Experimental results

[experimental] Sr3SiO5 (P4/ncc, powder): Solubility limit of Ca on the Sr sites of tetragonal Sr3SiO5 (Eu2+-doped powder, solid-state firing above 1200 degC), in mol% of Sr replaced: of samples with 2, 5, 10 and 15 mol% Ca, impurity phases appear in X-ray diffraction at 5 mol% and dominate above it: value = 5 mol% of Sr sites